Reported measurements

Sn4Pd (Ccce): Equilibrium solubility limit of Ni on the Pd site of PdSn4 at 250 °C, as Ni's share of all atoms (20 at.% would be full replacement of Pd) | measured | value 11.6 at.% Ni
V (Im-3m, 1073 K): Solid solubility limit of Ni in bcc V at 800 °C (the most Ni that dissolves at equilibrium; it rises with temperature) | measured | value 6.8 at.% Ni
NbCr2 (Fd-3m, polycrystal): Greatest Ni content, as a share of all atoms, at which NbCr2 keeps its cubic C15 structure at 1100 °C (single-phase at Ni6Cr60Nb34, so Ni replaces Cr rather than Nb); more Ni brings in the hexagonal C14 form | measured | value 6 at.% Ni